The band gap is 0 eV for copper manganese antimonide (MnCuSb), 1.4 eV for La₂MnNiO₆, 0.7 eV for NaSn0.5Mn0.5S2, 2.38 eV for Zn0.51Mn0.49Ga2Se4, 3.76 eV for Ca0.95Mn0.05MoO4, 9.0 eV for manganous fluoride (MnF₂), 0 eV for Mn₃Ga, 2.6 eV for Mn0.55Zn0.45GeN2, 2.6 eV for MnZn(GeN₂)₂ and 1.0 eV for MnSb₂S₄.